With a band gap of 4.43 eV, In₂Ge₂O₇ is a wide-gap material.

The valence and conduction bands of CsInSn₂Se₆ are separated by 1.78 eV.

Another example is InTe, with a band gap of around 0.22 eV.

The band gap of PuPt₂In₇ is 0 eV, as it is metallic.

Ba3In2O5Cu2S0.5Se1.5 is a semiconductor with a band gap of about 1.44 eV.

With a band gap of around 1.1 eV, InSbSe₃ is a semiconductor.